Experimental results

- K3InAu5 (Imma, 293 K): unit cell (measured) a = 5.56 Å, b = 19.64 Å, c = 8.5 Å, 25.8 Å³ per atom